What is the bandgap of CoBi? It has none, as it is a metal. CeCoIn5 is a metal (Eg = 0 eV). For CoU6, the bandgap is zero. CoCr2O4 is a semiconductor whose bandgap is 2.5 eV. The valence and conduction bands of Li2CoSn3S8 are separated by 1.36 eV. For UCoGa5, the bandgap is zero.